| Crystal | $E_g$ (eV) |
|---|---|
| silver(I) iodate (AgIO3) | 3.4 |
| Ag5Cd8 | 0 |
| AgTlTe2 | 0.6 |
| Ag8SnSe6 | 0.82 |
| silver orthothioarsenite | 2.0 |
| silver orthothiophosphate (Ag3PS4) | 2.43 |